Values from experiment

Task: give the experimental result for SnO2 (P42/mnm, polycrystal).
Answer: shear modulus 98 GPa

Task: give the experimental result for UN (Fm-3m, polycrystal).
Answer: shear modulus 109 GPa

Task: give the experimental result for TaV2 (Im-3m, 295 K).
Answer: shear modulus 53 GPa

Task: give the experimental result for Pr (P63/mmc, 4-layer polytype).
Answer: shear modulus 15 GPa

Q: What shear modulus has been measured for W (Im-3m, 0 K)?
A: 164 GPa.